composition	unit cell (experimental)
CPO2NF2 (I-4, 135 K)	a = 12.977 Å, c = 4.972 Å, 14.95 Å³ per atom
TbScO3 (Pnma)	c = 5.454 Å
YbCd6 (I23)	a = 15.638 Å, 22.76 Å³ per atom
RbMgCrF6 (Fd-3m)	a = 10.2 Å
YbCuAs2 (P4/nmm, powder, ZrCuSi2 type, 20 K)	a = 3.841 Å, c = 9.729 Å
C5H8O3NCl (C2/c, 293 K)	10.53 Å³ per atom
Sb1.85Cr0.15Te3 (R-3m, film)	c = 30.395 Å
NbRh3 (Pm-3m)	a = 3.857 Å, 14.34 Å³ per atom
LaHO (P4/nmm, powder)	a = 8.076 Å, c = 5.726 Å
HfIr3 (Pm-3m)	a = 3.933 Å
Bi2W2O9 (Pbcn, 298 K)	a = 23.705 Å, b = 5.415 Å, c = 5.434 Å, 13.41 Å³ per atom
NaC2O3N2H3 (P21/m, 150 K)	10.03 Å³ per atom